Experimental results

Experiment gives Hf0.818Y0.182O1.909 (Fm-3m) an elastic constant C44 of 60 GPa.

Experiment gives LiTaO3 (R3c, 296 K) an elastic constant C44 of 95 GPa.